CdIn2S4 has a band gap of 2.28 eV.

The valence and conduction bands of InSe are separated by approximately 1.25 eV.

Tl0.9In0.9Sn0.1Se2 (Eg = 1.66 eV) is a semiconductor.

The band gap of TlInS2 is 2.2 eV.

Zn4In2S7 is a semiconductor whose band gap is 2.79 eV.

Hf2InC has a band gap of 0 eV. It is a metal.